Some typical values of the band gap are 0 eV for La₂Au₃Sn₆, 0 eV for Au₅Al₂, 0 eV for CaLiAu, 1.63 eV for Tl₂Au₄S₃, 0 eV for ScAlAu₂, 0 eV for Zr₃Au, 0 eV for Yb₃In₃Ge₂Au, 0 eV for Au₅Ba, 0.9 eV for Ag₃AuSe₂ and 0 eV for AuTl₂.